La
Energy gap: 0 eV

La4Bi3
Energy gap: 0 eV

LaB4
Energy gap: 0 eV

LaIrAs
Energy gap: 0 eV

La5Cu6O4S7
Energy gap: 2.0 eV

La4Re6O19
Energy gap: 0 eV

LaTl3
Energy gap: 0 eV

La3Ir3O11
Energy gap: 0.06 eV

La2Se3
Energy gap: 2.3 eV

LaErS3
Energy gap: 1.6 eV